The energy gap is 0.6 eV for Te₂Br, 3.76 eV for Sr2Ni0.8Zn0.2TeO6, 0 eV for Nb₃Te₄, 3.3 eV for Cs₂Te, 0.18 eV for SnTe and 3.21 eV for Bi₂TeO₅.